| Material | Energy gap (eV) |
|---|---|
| U3Ni3Sb4 | 0.27 |
| DyNiSb | 0.13 |
| Tb4GaSbS9 | 2.44 |
| chromium diantimonide (CrSb2) | 0.16 |
| UPdSb | 0 |
| Sr3SbN | 1.15 |